VOCl is a semiconductor. Its band gap is 2.0 eV.

La₃Se₄Cl is a semiconductor. Its band gap is about 1.75 eV.

The band gap in C₅H₆ClN₃O₂ amounts to 2.87 eV.

With a band gap of 4.39 eV, CuAlBrCl₃ is a wide-gap material.

The band gap is 7.0 eV in LaCl₃, against 4.24 eV in C₁₆H₂₂Cl₆F₂N₂Sn.